Experimental results

By experiment, one obtains for C4SeO2 (Pnnm) a unit cell of a = 4.155 Å, b = 8.943 Å, c = 11.601 Å, 15.39 Å³ per atom.
By experiment, one obtains for V2Cu3O8 (P21/c) a unit cell of 11.40 Å³ per atom.
By experiment, one obtains for K2FeF5 (Pnma, 296 K) a unit cell of a = 7.396 Å, b = 5.678 Å, c = 11.544 Å, 15.15 Å³ per atom.
Measurements on CdS (P63mc, film) yield a unit cell of c = 6.74 Å.
By experiment, one obtains for CeRhIn5 (P4/mmm) a unit cell of a = 4.652 Å, c = 7.544 Å.
Measurements on Sr2F2Fe2OS2 (I4/mmm, powder, tetragonal layered oxychalcogenide, 300 K) yield a unit cell of a = 4.036 Å, c = 17.991 Å.
Measurements on Ba16Nb5N19 (P-1) yield a unit cell of 20.94 Å³ per atom.
By experiment, one obtains for C7H8O2S (P-1, 293 K) a unit cell of 10.32 Å³ per atom.
Measurements on MnBi (P63/mmc) yield a unit cell of a = 4.3 Å, c = 6.12 Å, 24.50 Å³ per atom.
By experiment, one obtains for CrH12I(N2Cl)2 (C2/m) a unit cell of a = 9.877 Å, b = 8.497 Å, c = 6.047 Å.
By experiment, one obtains for C10H7MnN3O5 (P212121, 298 K) a unit cell of a = 6.683 Å, b = 8.678 Å, c = 17.82 Å, 9.94 Å³ per atom.
By experiment, one obtains for LiBiF6 (R-3) a unit cell of a = 5.181 Å, c = 13.99 Å, 13.55 Å³ per atom.
Measurements on MnH12Pb8C6Br9O8 (P2/c, 273 K) yield a unit cell of 18.15 Å³ per atom.
By experiment, one obtains for KLiMnS2 (I4/mmm) a unit cell of a = 4.07 Å, c = 13.227 Å.
Measurements on FeH12C6NCl2O4 (P21/c, 293 K) yield a unit cell of 11.72 Å³ per atom.
By experiment, one obtains for Se (R-3) a unit cell of a = 11.362 Å, c = 4.429 Å, 27.51 Å³ per atom.
By experiment, one obtains for C10H8O3 (P-1, 100 K) a unit cell of 9.36 Å³ per atom.
By experiment, one obtains for Cu2Cl2O (Fddd) a unit cell of a = 7.462 Å, b = 9.603 Å, c = 9.699 Å, 17.38 Å³ per atom.
By experiment, one obtains for BaTl0.63In3.37 (I4/mmm) a unit cell of a = 5.02 Å, c = 11.9 Å.
Measurements on Mn3O4 (I41/amd, ceramic, tetragonally distorted spinel) yield a unit cell of a = 5.763 Å, c = 9.471 Å.
Measurements on C8H9NO5S (P-1, 296 K) yield a unit cell of 10.18 Å³ per atom.
By experiment, one obtains for CoP1.5As1.5 (Im-3, 295 K) a unit cell of a = 7.965 Å.
By experiment, one obtains for LiHCO2 (C2/c, 121 K) a unit cell of 12.03 Å³ per atom.
By experiment, one obtains for HgGa2Se4 (I-4, powder) a unit cell of a = 5.711 Å, c = 10.814 Å.
By experiment, one obtains for ScN (Fm-3m) a unit cell of a = 4.5 Å, 11.39 Å³ per atom.
By experiment, one obtains for PPbSe3 (P21/c) a unit cell of a = 6.91 Å, b = 7.66 Å, c = 11.819 Å.
Measurements on H4C5SN2O2 (Pbca, 295 K) yield a unit cell of a = 6.455 Å, b = 17.179 Å, c = 11.863 Å, 11.75 Å³ per atom.
By experiment, one obtains for Na5NbO5 (C2/c) a unit cell of 13.87 Å³ per atom.
By experiment, one obtains for La5B2N6 (C2/m) a unit cell of 15.60 Å³ per atom.
By experiment, one obtains for K4CdCl6 (R-3c) a unit cell of a = 12.092 Å, c = 14.809 Å, 28.41 Å³ per atom.
By experiment, one obtains for LiFeSi2O6 (C2/c) a unit cell of 10.42 Å³ per atom.
Measurements on Ba0.776K0.224O2 (I4/mmm, 10 K) yield a unit cell of a = 3.809 Å, c = 6.808 Å.